TaSe2 has no forbidden gap: it is a metal.

The conduction band of SrTaO2N lies 2.1 eV above its valence band.

What is the forbidden gap of PbTaSe2? It has none, as it is a metal.

Eg(LiNb0.3Ta0.7O3) = 4.09 eV.

Bi2InTaO7 (Eg = 2.81 eV) is a semiconductor.

RhTa has a forbidden gap of 0 eV. It is a metal.

OsTa has a forbidden gap of 0 eV. It is a metal.

For Ta3Rh, the forbidden gap is zero.

The accepted value for the forbidden gap of Sr5Ta4O15 is around 4.75 eV.

It takes 2.4 eV to lift an electron across the forbidden gap of TaON (P21/c).